| Crystal | $E_g$ (eV) |
|---|---|
| KSr₄B₃O₉ | 3.91 |
| plumbic oxide (PbO₂) | 1.7 |
| lithium nickel oxide | 0.4 |
| CuGa0.3Al0.7O2 | 2.1 |
| BiSbYO₄Cl | 2.35 |
| cesium monoxide | 2.0 |
| lanthanum copper oxytelluride | 2.31 |
| strontium gallate (SrGa₂O₄) | 4.7 |
| lanthanum orthochromite (LaCrO₃) | 3.21 |
| BaZr0.5Sn0.5O3 | 4.2 |